Antimony sulfide iodide exhibits a gap of about 1.84 eV.

Rhodium(III) iodide (RhI3) is a semiconductor. Its gap is 1.2 eV.

The gap in C5H6IN3O2 amounts to 2.53 eV.

Sb0.4Bi0.6SeI is characterized by a gap of 1.34 eV.

The accepted value for the gap of Cs2SnI3.18Br2.82 is 1.52 eV.

Consider Pb0.9Cd0.1I2, which has a gap of 2.4 eV.